Band gap
- ZnCu1.6Ag0.4SnSe4: 0.95 eV
- Ba4Ga4SnSe12: 2.16 eV
- SnS2: 2.2 eV
- PbSnS2: 1.05 eV
- K2BaSnS4: 3.09 eV
- PtSn4: 0 eV
- Cu2.05Mn0.98Sn0.99Se4: 1.21 eV
- Cu4SnS4: 0.92 eV
- Gd2SnSe5: 1.7 eV
- K2Cu2Sn2Se6: 1.04 eV